Band gap
- gadolinium chromite (GdCrO3): 3.21 eV
- lithium iridate: 0.34 eV
- caesium metavanadate: 3.1 eV
- Ca3Fe2Cl2O5: 2.08 eV
- lithium ruthenate (Li2RuO3): 0.11 eV
- europous oxide (EuO): 1.12 eV
- thulium vanadate: 3.7 eV
- NaBiMo1.5W0.5O8: 3.13 eV
- La5Ti2CuS5O7: 1.9 eV
- Sr4Ta2O9: 4.81 eV